Take the band gap of BaTeH2(OF2)2 to be approximately 5.9 eV. BiOF is characterized by a band gap of 3.6 eV. With a band gap of about 0.9 eV, BaFMgBi is a semiconductor. BiB2O4F is a wide-gap material with a band gap of approximately 4.43 eV. For LaSF, the band gap is 2.8 eV. LiCaAlF6 has a 12.65 eV band gap. CsIO2F2 is a wide-gap material. Its band gap is approximately 4.5 eV. For LaFS0.81Se0.19, $E_g$ = 2.53 eV. The accepted value for the band gap of KPb2C2O6F is approximately 3.9 eV. $E_g$(Ba2SnS3F2) = 3.21 eV.